The band-gap energy is 3.55 eV for TaAgSe2O7, 2.63 eV for AgHgPS4, 0 eV for YbAgCu4, 1.5 eV for AgPbSbS3, 1.5 eV for Ag0.65Bi0.45I2 and 0.43 eV for Ag8GeTe6.